Bandgap
- RbBe₂BO₃F₂: 8.18 eV
- AlBMo: 0 eV
- B₄Ir₄Tm: 0 eV
- BaAlBO₃F₂: 7.52 eV
- YB₂: 0 eV
- RbZn₂BBr₂O₃: 5.79 eV
- LaBS₃: 3.18 eV
- KZn₂BO₃Br₂: 5.93 eV
- MnB₂: 0 eV
- LaRh₃B: 0 eV